Measured properties

Measurements on RbLiS (P4/nmm) yield a unit cell of a = 4.42 Å.
Measurements on Ti3Sb (Pm-3n, polycrystal, 295 K) yield a unit cell of a = 5.22 Å.
Measurements on BaMnO3 (R-3m, 15-layer polytype, powder) yield a unit cell of a = 5.68 Å, c = 35.33 Å.
By experiment, one obtains for Cs3NbO8 (I-42m, powder) a unit cell of a = 7.39 Å.
Measurements on GdCo2.5Ni2.5 (P6/mmm) yield a unit cell of a = 4.94 Å, c = 3.98 Å.
By experiment, one obtains for H4C5INO (Pna21, 100 K) a unit cell of a = 11.53 Å, b = 12.83 Å, c = 4.25 Å, 13.1 Å³ per atom.
Measurements on C14H18F2GeI4N2 (P21/c, 150 K) yield a unit cell of 13.5 Å³ per atom.
Measurements on Tl2HgGeTe4 (I-42m, 175 K) yield a unit cell of a = 8.36 Å, c = 7.07 Å, 30.9 Å³ per atom.
By experiment, one obtains for Zn0.955Co0.045O (P63mc, 295 K) a unit cell of a = 3.25 Å, c = 5.21 Å.
By experiment, one obtains for KSrPO4 (Pnma, powder) a unit cell of a = 7.35 Å, b = 5.55 Å, c = 9.62 Å.
By experiment, one obtains for C17H10FN3O2 (P-1, 293 K) a unit cell of 10.3 Å³ per atom.
By experiment, one obtains for Cu10Sn3 (P63/m) a unit cell of a = 7.33 Å, c = 7.86 Å.
By experiment, one obtains for Tb0.75Ca0.25MnO3 (Pnma, 295 K) a unit cell of a = 5.63 Å, b = 7.49 Å, c = 5.33 Å.
By experiment, one obtains for CuPd (Fm-3m, 295 K) a unit cell of a = 3.77 Å.
Measurements on NbS (P63/mmc) yield a unit cell of a = 3.32 Å, c = 6.46 Å, 15.4 Å³ per atom.
Measurements on CsHO (P212121, powder, 23 K) yield a unit cell of a = 4.31 Å, b = 11.51 Å, c = 4.46 Å.
By experiment, one obtains for AuGa2 (Fm-3m, 4.2 K) a unit cell of a = 6.05 Å.
By experiment, one obtains for SrMoO4 (I41/a) a unit cell of a = 5.4 Å, c = 12.02 Å.
By experiment, one obtains for MoH12C5S2Cl3O (Pnma, 100 K) a unit cell of a = 12.28 Å, b = 12.76 Å, c = 7.61 Å, 12.4 Å³ per atom.
By experiment, one obtains for Gd0.95Eu0.05VO4 (I41/amd, nanostructure) a unit cell of c = 6.34 Å.
By experiment, one obtains for PrZnAsO (P4/nmm, powder) a unit cell of a = 4.05 Å, c = 8.96 Å.
Measurements on K2Pb2O3 (I213) yield a unit cell of a = 8.42 Å, 21.3 Å³ per atom.
By experiment, one obtains for Co2TiSn (Fm-3m) a unit cell of a = 6.08 Å.
By experiment, one obtains for Zn2SiH2O5 (Imm2) a unit cell of a = 8.37 Å, b = 10.73 Å, c = 5.12 Å, 11.5 Å³ per atom.
Measurements on NdPt5 (P6/mmm) yield a unit cell of a = 5.35 Å, c = 4.39 Å, 18.1 Å³ per atom.
Measurements on C16H26CuF12N2O3 (P-1, 150 K) yield a unit cell of 10.0 Å³ per atom.
By experiment, one obtains for Sr3TaGa3Si2O14 (P321) a unit cell of a = 8.29 Å, c = 5.08 Å, 13.1 Å³ per atom.
By experiment, one obtains for Ag5SbS4 (Cmc21) a unit cell of a = 7.83 Å, b = 12.46 Å, c = 8.53 Å, 20.8 Å³ per atom.
By experiment, one obtains for CsDy2Cu3S5 (Cmcm) a unit cell of a = 3.98 Å, b = 14.15 Å, c = 16.86 Å, 21.5 Å³ per atom.
By experiment, one obtains for Dy2Ir2O7 (Fd-3m, powder, pyrochlore, 295 K) a unit cell of a = 10.21 Å.
By experiment, one obtains for Cs2AgF4 (I4/mmm, powder, 295 K) a unit cell of a = 4.59 Å, c = 14.21 Å.
Measurements on HoPd2Pb (Fm-3m) yield a unit cell of a = 6.75 Å.